formula	value (measured) [Al fraction x]
GaAs (F-43m, film, 0 K): Al fraction x in AlxGa1-xAs above which the fundamental gap changes from direct (Gamma) to indirect (X), in the 0 K limit, deduced from gaps measured at low temperature (uncertainty 0.016)	0.385
InP (F-43m, 300 K): Al fraction x at which the band gap of In1-xAlxP changes from direct (below) to indirect (above), at about 300 K	0.44